Measured properties

| composition | value [A], experimental |
|---|---|
| Si (Fd-3m, film, 4.2 K): Wavelength of the no-phonon band-edge exciton emission (excitonic gap) of relaxed Si1-xGex at nominal Ge fraction x = 0.35, at 4.2 K; a longer wavelength means a narrower gap | 11873 |